Table 5. Band gap of some solids
Material	E_g (eV)
SnC₂(SN)₂	3.37
lanthanum stannate	4.5
PbSnS₃	1.05
CuGaSnSe₄	1.42